Measured properties

## HoIn (Pm-3m)
Measured results
unit cell: a = 3.77 Å, 26.9 Å³ per atom

## Rb3BP2 (C2/c)
Measured results
unit cell: 32.3 Å³ per atom

## C4H10PO5N3 (P-1, 293 K)
Measured results
unit cell: 9.7 Å³ per atom

## CuSnPd2 (Pmmm)
Measured results
unit cell: c = 7.88 Å

## Rb2SnHgTe4 (I-42m, 100 K)
Measured results
unit cell: a = 8.77 Å, c = 7.35 Å, 35.3 Å³ per atom

## Li2H6C6O7 (P-1, 300 K)
Measured results
unit cell: 9.2 Å³ per atom

## Ba2ScIrO6 (Fm-3m, powder, 3 K)
Measured results
unit cell: a = 8.14 Å

## CuTi1.5Co0.5S4 (Fd-3m, 295 K)
Measured results
unit cell: a = 9.9 Å